[experimental] Cu (Fm-3m, polycrystal): Decrease of Young's modulus of polycrystalline fcc Cu per at.% of dissolved In, over 0 to 5 at.% In (positive means softening; pure Cu measured 139 GPa): value = 3.9 GPa per at.% In